Table 1. Band gap of some solids
Material	Eg (eV)
calcium iodide (CaI2)	6.0
Bi4BrI3O4	1.78
rubidium hexaiodoplatinate	1.33
BiBr0.5I0.5	0.1
Cs2AgBr2I	3.53
lanthanum oxyiodide (LaOI)	4.82
CuTeI	1.4
Ag3SI (β)	1.11
rubidium hexaiodotellurate (Rb2TeI6)	1.43
Sn2SbSe2I3	1.22